Reported measurements

[lab-measured] Ba0.69Pb0.31SO4 (Pnma): unit cell = a = 8.76 Å, b = 5.445 Å, c = 7.093 Å
[lab-measured] CeSmI4 (C2/c): unit cell = 37.95 Å³ per atom
[lab-measured] Sr2Sn (Pnma): unit cell = a = 8.402 Å, b = 5.378 Å, c = 10.078 Å
[lab-measured] FeAs2 (Pnnm, powder): unit cell = a = 5.301 Å, b = 5.986 Å, c = 2.882 Å
[lab-measured] Hg0.94Ba2CuO4.08 (P4/mmm, 150 K): unit cell = a = 3.882 Å, c = 9.509 Å
[lab-measured] Fe2Mo3O8 (P63mc, powder, hexagonal polar, 1.7 K): unit cell = a = 5.775 Å, c = 10.064 Å
[lab-measured] CeMg2Si2 (P4/mmm): unit cell = a = 4.25 Å, c = 5.765 Å, 20.83 Å³ per atom
[lab-measured] MgCdC2O6 (R-3): unit cell = a = 4.777 Å, c = 15.641 Å, 10.30 Å³ per atom
[lab-measured] Zn0.9913Co0.0087O (P63mc, 295 K): unit cell = a = 3.25 Å, c = 5.206 Å
[lab-measured] C16H30Si2 (P-1, 178 K): unit cell = a = 6.363 Å, b = 8.963 Å, c = 9.157 Å
[lab-measured] Ti3O5 (C2/m): unit cell = 10.93 Å³ per atom
[lab-measured] Y4Ti(SeO)4 (C2/m, powder, 295 K): unit cell = a = 15.569 Å, c = 9.591 Å
[lab-measured] H5C5BrNCl (P21/m, 295 K): unit cell = 12.97 Å³ per atom
[lab-measured] C10H8IN2O3 (P-1, 150 K): unit cell = 11.14 Å³ per atom
[lab-measured] H3C6Se2S2N3Cl (P212121, 295 K): unit cell = a = 4.193 Å, b = 15.141 Å, c = 16.153 Å, 15.08 Å³ per atom
[lab-measured] K2NaIn0.98Ce0.02F6 (Fm-3m): unit cell = a = 8.547 Å